CsCu2Br3 is known to have a bandgap of about 3.89 eV. Consider CsHfCuSe3, which has a bandgap of 1.2 eV.